The band gap of bismuth disulfide (BiS2) is approximately 1.1 eV. Bi2Te1.6S1.4 possesses a band gap of approximately 0.2 eV.